Measured properties

Experiments find that CaMgSi2O6 (C2/c) has a unit cell of 10.88 Å³ per atom. Experiments find that Au0.80Fe0.20 (Fm-3m, 300 K) has a unit cell of a = 4.026 Å. Experiments find that CsReF6 (R-3) has a unit cell of a = 7.853 Å, c = 8.14 Å, 18.11 Å³ per atom. Experiment gives DyGeAu (P63mc) a unit cell of a = 4.411 Å, c = 7.287 Å, 20.46 Å³ per atom. Experiments find that Cs3Y2Br9 (R-3c) has a unit cell of a = 13.638 Å, c = 19.38 Å, 37.16 Å³ per atom. Experiments find that Na3AlP2 (Ibam) has a unit cell of c = 6.065 Å. Experiments find that CuAg (Fm-3m, 299 K) has a unit cell of a = 3.881 Å. Experiment gives NaN3 (R-3m) a unit cell of a = 3.646 Å, c = 15.223 Å. Experiment gives K2Ga2Sb3 (P21/c) a unit cell of 31.37 Å³ per atom. Experiment gives NdGaSb2 (I41/amd) a unit cell of a = 4.349 Å, c = 44.579 Å. Experiments find that Hg2C2S3I4 (P21/c, 173 K) has a unit cell of 29.33 Å³ per atom. Experiments find that Ca2FeMoO6 (P21/c) has a unit cell of 11.52 Å³ per atom. Experiments find that Pd5CdAs (P4/mmm, powder) has a unit cell of a = 3.976 Å, c = 6.987 Å. Experiment gives K2AgBi (C2221) a unit cell of a = 8.38 Å, b = 10.56 Å, c = 6.33 Å, 35.01 Å³ per atom. Experiments find that EuMnSbF (P4/nmm, powder) has a unit cell of a = 4.312 Å, c = 9.436 Å. Experiments find that Sb1.58Cr0.42Te3 (R-3m, film) has a unit cell of c = 30.127 Å. Experiments find that InAgP2O7 (P21/c, 296 K) has a unit cell of 12.82 Å³ per atom. Experiments find that Fe1.984P0.0095O3 (R-3c) has a unit cell of a = 5.037 Å, c = 13.748 Å. Experiments find that CuC32N8F16 (P-1, 120 K) has a unit cell of 12.24 Å³ per atom. Experiments find that MnV2O6 (C2/m) has a unit cell of 11.39 Å³ per atom. Experiments find that CaFeSi2O6 (C2/c) has a unit cell of 11.35 Å³ per atom. Experiment gives PbCO3 (Pnma, aragonite type, Pmcn setting, 300 K) a unit cell of a = 5.182 Å, b = 8.495 Å, c = 6.144 Å. Experiment gives Cd2H5C2S2N5O8 (P-1, 293 K) a unit cell of 10.57 Å³ per atom. Experiment gives C7H7NO3 (P21/c, 120 K) a unit cell of b = 3.728 Å.